Another example is CsEuAsS₃, with a band gap of 2.0 eV.

CsInSnS₄ is a semiconductor with a band gap of 2.92 eV.

The accepted value for the band gap of Cs₂TeBr₄I₂ is 1.73 eV.

Cs(SbS₂)₂ exhibits a band gap of 2.05 eV.

Tetracesium lead hexabromide is known to have a band gap of around 3.9 eV.

Cs₃ZnI₅ possesses a band gap of about 4.33 eV.